For strontium tetraborate (SrB₄O₇), the bandgap is approximately 10.33 eV.

ErNi₂B₂C is metallic, so its bandgap is 0 eV.

La₃Ni₂B₂N₃ is a metal, with no bandgap.

Diboron trioxide has a 9.0 eV bandgap.

Lutetium dodecaboride (LuB₁₂) has no bandgap: it is a metal.

KZn₂BO₃Br₂ is an insulator whose bandgap is approximately 5.93 eV.

LuNiBC has a bandgap of 0 eV. It is a metal.

The valence and conduction bands of BN (hexagonal) are separated by approximately 5.96 eV.

Uranium tetraboride (UB₄) is metallic, so its bandgap is 0 eV.

Sr₂Co(BO₃)₂'s bandgap is around 3.5 eV.